Table 5. Band gap of some solids
Material	$E_g$ (eV)
ferrous niobate	2.08
NaBiMo1.5W0.5O8	3.13
K6Sb12O18(SbS3)2	2.25
chromic anhydride	2.0